Laboratory data

BaTiO3 (R3m): Ferroelectric ordering temperature (cubic to rhombohedral, permittivity maximum on cooling) with 15% of Ti replaced by Sn by measurement -> value 13 °C
GeO2 (P42/mnm): Critical (consolute) temperature of the miscibility gap in rutile-type Ge1-xTixO2 at a pressure of 6.6 GPa, at x = 0.57; above it GeO2 and TiO2 form a complete solid solution, below it they unmix into two rutile phases by measurement -> value 1630 °C
VO2 (P42/mnm, nanostructure): Rutile-to-monoclinic (V-V pairing, metal-insulator) transition temperature of stoichiometric VO2.00, mean of DSC heating and cooling peaks; the vacancy-free reference for oxygen-deficient VO1.95 (53.5 °C) by measurement -> value 63 °C
BeO (P42/mnm, powder): Temperature (± 7 °C) at which wurtzite (alpha) BeO transforms to tetragonal P42/mnm (beta) BeO on heating at ambient pressure; the change back to wurtzite on cooling occurs about 20 °C lower by measurement -> value 2107 °C
GeTe (R3m): Temperature of the polar rhombohedral (R3m, ferroelectric order) to cubic rocksalt transition in Ge0.5Sn0.5Te, with 50% of Ge replaced by Sn (±10 °C); Sn lowers it from about 400 °C in pure GeTe by measurement -> value 130 °C
VO2 (P42/mnm, film): Metal-insulator transition temperature (metallic rutile to V-V dimerised monoclinic M1) of VO2 doped with about 0.7 at.% N, lowered from 68 °C in undoped VO2 films by measurement -> value 50 °C
VO2 (P42/mnm, film, 40 nm): Metal-insulator (rutile to V-V paired monoclinic) transition temperature of the pristine VO2 film before oxygen vacancies are introduced; the reference for VO2-δ with δ about 0.08 (about 30 °C) by measurement -> value 67 °C
WO3 (P4/ncc, powder): Temperature of the structural transition from orthorhombic to tetragonal WO3 on heating, with 2 mol% Nb2O5 in solid solution (Nb on 3.9% of the W sites). Nb lowers it from about 750 °C in undoped WO3, so it favours the tetragonal phase by measurement -> value 510 °C